Some typical values of the forbidden gap are 3.63 eV for SrZnGeS4, 0.59 eV for Ge0.914Sn0.086, 0 eV for Hf5Ge3, 1.64 eV for TaIrGe, 0 eV for Ge5Ir3La2, 1.8 eV for silver metagermanate, 1.06 eV for germanium diarsenide (GeAs2), 3.33 eV for CsBa2GeS4Cl, 0 eV for IrGe and 1.16 eV for Ge38Sb8I8.